{"formula": "AlNi3 (Pm-3m, at low temperatures, from the magnetisation's fall on warming, on a polycrystal)", "source": "measured", "spin stiffness [meV Å²]": 69.6}
{"formula": "FeGe (P213, extrapolated to 0 K from data above 225 K, by small-angle neutron scattering, on a polycrystal)", "source": "measured", "spin stiffness [meV Å²]": 194}